Experimental results

Experiment gives As (R-3m, 299 K) a unit cell of a = 3.76 Å, c = 10.547 Å, 21.52 Å³ per atom.

Experiments find that Lu0.99Bi0.01VO4 (I41/amd) has a unit cell of a = 7.027 Å, c = 6.234 Å.

Experiments find that Co1.3Mn1.7Ga (F-43m) has a unit cell of a = 5.835 Å.

Experiment gives C12H12N10NiO4S2 (P-1, 293 K) a unit cell of 11.49 Å³ per atom.

Experiment gives YbPdAl (Pnma) a unit cell of a = 6.819 Å, b = 4.35 Å, c = 7.801 Å.

Experiments find that C19H15N3O4 (P21/c, 293 K) has a unit cell of b = 5.923 Å.

Experiment gives Ce10Si8O3 (P6/mmm, 298 K) a unit cell of a = 10.844 Å, c = 4.561 Å, 22.12 Å³ per atom.

Experiments find that PH10C3NOF6 (P21/c, 293 K) has a unit cell of 9.15 Å³ per atom.

Experiment gives Sr4Fe6O13 (Iba2) a unit cell of a = 11.103 Å, b = 18.924 Å, c = 5.572 Å, 12.73 Å³ per atom.

Experiments find that NaCaSiHO4 (P21, powder) has a unit cell of a = 5.708 Å, b = 7.05 Å, c = 5.469 Å.

Experiments find that Ce2Co7B3 (P6/mmm) has a unit cell of a = 5.053 Å, c = 12.89 Å, 11.88 Å³ per atom.

Experiments find that Na2MgInF7 (Pnma) has a unit cell of a = 10.435 Å, b = 7.345 Å, c = 7.553 Å, 13.16 Å³ per atom.

Experiment gives Sr0.95La0.05TiO3 (Pm-3m) a unit cell of a = 3.908 Å.

Experiments find that TiSeTe (P-3m1) has a unit cell of a = 3.651 Å, c = 6.317 Å.

Experiment gives Sr2CuO3 (Immm, powder) a unit cell of c = 12.684 Å.

Experiments find that CoH8C6O4 (C2/c, 120 K) has a unit cell of 9.14 Å³ per atom.